NaSn2As2 has no band gap: it is a metal. It takes 2.2 eV to lift an electron across the band gap of Cu3NaSn2O6. For NaI, E_g = 5.9 eV. NaAsSe2 possesses a band gap of approximately 1.87 eV. What is the band gap of NaAsS2? It is about 2.23 eV. NaAu(IO3)4 has a 2.6 eV band gap.